| Crystal | Gap (eV) |
|---|---|
| NaTaO3 | 4.0 |
| NaAl(MoO4)2 | 4.5 |
| NaBa4Ge3S10Cl | 3.49 |
| Na2CuSbS3 | 1.8 |
| Na3Cu4S4 | 0 |
| NaBiMoWO8 | 3.24 |
| NaInS2 | 2.3 |
| NaB3P2S10 | 3.42 |
| NaSb3F10 | 5.0 |
| K2Na2Sn3S8 | 2.38 |